Values from experiment

Task: give the experimental result for La2Zr2O7 (Fd-3m, polycrystal, 95.5% dense, 295 K).
Answer: thermal conductivity 2.1 W/(m K)